Bi0.3Sb1.7Te3
Band gap: 0.2 eV

bismuth sulfochloride (BiSCl)
Band gap: 1.89 eV